Band gap
- Sr₂ZnGe₂OS₆: 3.3 eV
- Li₂In₂SiS₆: 3.61 eV
- K₂Zn₃S₄: 3.7 eV
- HgBi₂S₄: 1.41 eV